The band gap is 0 eV for Al₁₀V, 0 eV for V0.3333TiS2, 2.97 eV for strontium pyrovanadate and 0 eV for VRu.